The bandgap is 0.97 eV for Ba₃SnSb₂Se₈ and 3.1 eV for barium metastannate (BaSnO₃).